Pd1.25Te2
Forbidden gap: 0 eV

PdGa5
Forbidden gap: 0 eV

EuPdIn
Forbidden gap: 0 eV

K2PdCl4
Forbidden gap: 1.83 eV

PdMn
Forbidden gap: 0 eV

YbPdCu4
Forbidden gap: 0 eV